Table 7. Bandgap of some solids
Material	Eg (eV)
Ag2SeO3	3.72
In(OH)3	5.15
Ba2Cd(BO2)6	4.59
AgLu(MoO4)2	3.08
Y4Ti(SeO)4	0.32
AgMnO2	1.43